C5H6ON3Cl (Fdd2, 293 K) was studied experimentally, and its unit cell equals a = 18.73 Å, b = 19.45 Å, c = 7.72 Å, 11.0 Å³ per atom.

As measured, Sr2RuO4 (I4/mmm, 100 K) is found to have a unit cell of a = 3.86 Å, c = 12.73 Å, 13.5 Å³ per atom.

Sr0.017Bi2.01Se3 (R-3m, doped, tetradymite, hexagonal setting) was studied experimentally, and its unit cell equals a = 4.14 Å, c = 28.66 Å.

Si3Bi4O12 (I-43d) was studied experimentally, and its unit cell equals a = 10.28 Å, 14.3 Å³ per atom.

As measured, ZrC0.99 (Fm-3m) is found to have a unit cell of a = 4.7 Å.

Li2O2 (P63/mmc) was studied experimentally, and its unit cell equals a = 3.14 Å, c = 7.65 Å.

As measured, CaTeO3 (P-1, 275 K) is found to have a unit cell of 16.5 Å³ per atom.

As measured, InHg (R-3m) is found to have a unit cell of a = 3.59 Å, c = 13.07 Å, 24.3 Å³ per atom.

V1.96Mo0.04O3 (R-3c, 295 K) was studied experimentally, and its unit cell equals a = 4.95 Å, c = 14.03 Å.

As measured, Mg1.28Ni0.72SiO4 (Pnma, 295 K) is found to have a unit cell of c = 4.74 Å.

H13C6SNO2 (P21/c, 150 K) was studied experimentally, and its unit cell equals 9.0 Å³ per atom.

As measured, Na2Co2TeO6 (C2/m, powder, 295 K) is found to have a unit cell of a = 5.33 Å, b = 9.21 Å, c = 5.81 Å.

Ta4SiTe4 (Pbam) was studied experimentally, and its unit cell equals a = 10.54 Å, b = 18.27 Å, c = 4.8 Å, 25.7 Å³ per atom.

NdZnPO (R-3m, trigonal rhombohedral bilayer triangular lattice, hexagonal setting) was studied experimentally, and its unit cell equals a = 3.98 Å, c = 30.95 Å.

As measured, B17H17S2 (P-1, 150 K) is found to have a unit cell of 9.8 Å³ per atom.

GaMo4Se8 (F-43m) was studied experimentally, and its unit cell equals a = 10.17 Å, 20.3 Å³ per atom.

As measured, C11H5S2 (P21/c, 100 K) is found to have a unit cell of 11.3 Å³ per atom.

ThIr2 (Fd-3m) was studied experimentally, and its unit cell equals a = 7.64 Å, 18.6 Å³ per atom.

As measured, C6H4O7Sr (P-1, 295 K) is found to have a unit cell of 11.1 Å³ per atom.

As measured, MnHO2 (Pnma) is found to have a unit cell of a = 10.67 Å, b = 2.87 Å, c = 4.55 Å, 8.7 Å³ per atom.

Ca0.72Y0.28F2.28 (Fm-3m, 293 K) was studied experimentally, and its unit cell equals a = 5.52 Å.

KAlAs2O7 (P-1, 293 K) was studied experimentally, and its unit cell equals 13.3 Å³ per atom.

Li0.525Ag0.475GaSe2 (I-42d, 296 K) was studied experimentally, and its unit cell equals a = 5.93 Å, c = 10.79 Å.

As measured, NiSb0.8As0.2S (P213) is found to have a unit cell of a = 5.9 Å.

Cr2CuS4 (Fd-3m) was studied experimentally, and its unit cell equals a = 9.81 Å, 16.9 Å³ per atom.

As measured, Lu8Te (P-62m) is found to have a unit cell of a = 9 Å, c = 3.69 Å, 28.7 Å³ per atom.

As measured, Fe0.99O (Fm-3m) is found to have a unit cell of a = 4.33 Å.

As measured, Cs2MgH12S2O14 (P21/c, 293 K) is found to have a unit cell of 11.8 Å³ per atom.

Na2CuH4O4 (Pna21) was studied experimentally, and its unit cell equals a = 6.75 Å, b = 6.73 Å, c = 8.99 Å, 9.3 Å³ per atom.

Zn4B6O13 (I-43m) was studied experimentally, and its unit cell equals a = 7.47 Å.

Pd (Fm-3m) was studied experimentally, and its unit cell equals a = 3.89 Å, 14.7 Å³ per atom.

MgGa1.99Cr0.01O4 (Fd-3m, doped, partially inverse spinel, 300 K) was studied experimentally, and its unit cell equals a = 8.28 Å.